| Material | Eg (eV) |
|---|---|
| MgAlB₄ | 0 |
| HgMg₂ | 0 |
| MgGeO₃ | 5.68 |
| TlMg | 0 |
| Mg₂SnS₄ | 2.05 |
| MgBr₂ | 8.2 |
| MgO | 7.8 |
| BaFMgBi | 0.9 |
| MgGa₂Se₄ (I-4) | 2.96 |
| MgSrSnSe₄ | 1.8 |